CuGa0.75In0.25Se2
Band gap: 1.46 eV

Cu₃TaSe₄
Band gap: 2.35 eV

RuSe₂
Band gap: 0.9 eV

TaSe₂
Band gap: 0 eV

Hg₂GeSe₄
Band gap: 1.17 eV

K₂Ag₂SnSe₄
Band gap: 1.8 eV